What is the band gap of (Al0.17Ga0.83)2O3? It is around 4.98 eV. Li5GaSe4's band gap is 3.2 eV.